Some typical values of the band gap are 1.75 eV for Cd0.89Mn0.11Te and 3.13 eV for Sr2CdGe2OS6.